Measured properties

SnF2 (P41212): Temperature of the continuous (second-order, ferroelastic) transition between tetragonal gamma-SnF2 (P41212, the form above it) and orthorhombic beta-SnF2 (P212121, the form below it) | experimental | value 66 degC
Ni4Mo (I4/m): Order-disorder critical temperature (ordered D1a to disordered fcc) of Ni4Mo with 0.54 wt.% Cr (0.69 at.%) added at a fixed Ni:Mo ratio of 4:1; lowered from 868 degC without Cr | experimental | value 850 degC
SnTe (Fm-3m): Melting temperature of rock-salt SnTe under a pressure of 12.0 ± 1.0 kbar (1.2 GPa), at the triple point where the liquid, the rock-salt phase and the high-pressure polymorph coexist (the temperature itself, ± 4 °C, not a shift) | experimental | value 844 degC
BaTiO3 (Amm2, polycrystal): Ferroelectric Curie temperature (polar order lost at the tetragonal-to-cubic transition, above the orthorhombic range) with 1% of Ti replaced by Ru, by X-ray diffraction; the permittivity peak lies near 110 °C, and 120 °C is quoted for pure BaTiO3 | experimental | value 120 degC
TiPt (Pmma, polycrystal): Martensite start temperature (cubic B2 to orthorhombic B19, on cooling) of Pt-rich TiPt with 51 at.% Pt (1 at.% excess Pt; kind of point defect not identified), against 1020 to 1025 degC listed for stoichiometric TiPt from the same study | experimental | value 1030 degC
FeSi (Pm-3m, film, (111) face): Approximate annealing temperature at which metastable CsCl-type FeSi films on Si(111) thicker than 15 A transform to bulk-stable epsilon-FeSi; thinner films do not undergo this transition | experimental | value 300 degC
HgS (F-43m): Temperature above which HgS and ZnS are found to be completely miscible as zinc-blende Hg1-xZnxS (0<x<1); on cooling below it the solid solution breaks up into two cubic solutions or into Zn-bearing metacinnabar plus cinnabar | experimental | value 350 degC
Fe3C (Pnma, powder): Ferromagnetic Curie temperature of cementite with 40% of its C replaced by B (nominal Fe3C0.6B0.4), up from 210 degC without boron | experimental | value 360 degC